The band-gap energy is 0.41 eV for In0.99Ga0.01As and 2.09 eV for Ga0.6In1.4Se3.